La₃LuSe₆ has a forbidden gap of approximately 1.26 eV. La₂Sn₂O₇ is a wide-gap material with a forbidden gap of about 4.5 eV. Another example is LaLuO₃, with a forbidden gap of 5.6 eV. The accepted value for the forbidden gap of CuLa₃GeSe₇ is 2.0 eV. LaF₃'s forbidden gap is 9.7 eV. With a forbidden gap of 0.2 eV, LaTiO₃ is a narrow-gap material.